Na2SrSnS4 is a wide-gap material with a band gap of about 3.12 eV.

Na2CaV4O12 possesses a band gap of approximately 2.92 eV.

It takes 3.6 eV to lift an electron across the band gap of Na2Nb4O11.

Take the band gap of Na4MgSi2Se6 to be around 2.85 eV.